| Material | E_g (eV) |
|---|---|
| SiMo3 | 0 |
| CdSiAs2 | 1.55 |
| CFe2Si2Y2 | 0 |
| Lu2Fe3Si5 | 0 |
| PrSi | 0 |
| Ce4Si3S12 | 2.38 |